By experiment, one obtains for SnSe (Pnma) a formation enthalpy of -90 kJ/mol.
By experiment, one obtains for Cu12As4S13 (I-43m, at 298 K, by electromotive force measurements) a formation enthalpy of -674 kJ/mol.
By experiment, one obtains for Ir2F6 (R-3c, 0 K) a formation enthalpy of -1010 kJ/mol.
By experiment, one obtains for PuO2 (Fm-3m, at 298 K, by calorimetry) a formation enthalpy of -1060 kJ/mol.
Measurements on AlCo (Pm-3m) yield a formation enthalpy of -110 kJ/mol.
Measurements on CaAl2O4 (P21/c, 298 K) yield a formation enthalpy of -2320 kJ/mol.
By experiment, one obtains for Li2B4O7 (I41cd, 298.15 K) a formation enthalpy of -3390 kJ/mol.
By experiment, one obtains for NaVO3 (C2/c, 298 K) a formation enthalpy of -1150 kJ/mol.
Measurements on CaF2 (Fm-3m, 298 K) yield a formation enthalpy of -1230 kJ/mol.
Measurements on GaPd (P213, give or take 0.024, by high-temperature direct synthesis calorimetry) yield a formation enthalpy of -143 kJ/mol.
Measurements on SrF2 (Fm-3m, 298 K) yield a formation enthalpy of -1220 kJ/mol.
By experiment, one obtains for LaClO (P4/nmm, powder) a formation enthalpy of -1010 kJ/mol.
By experiment, one obtains for K2SnBr6 (P21/c, at 298 K, by solution calorimetry) a formation enthalpy of -1210 kJ/mol.
Measurements on CdTiO3 (R-3, 298 K) yield a formation enthalpy of -1230 kJ/mol.
By experiment, one obtains for Na2Se (Fm-3m) a formation enthalpy of -343 kJ/mol.
Measurements on LiPF6 (R-3, 298.15 K) yield a formation enthalpy of -2300 kJ/mol.
By experiment, one obtains for ScAu2 (I4/mmm) a formation enthalpy of -250 kJ/mol.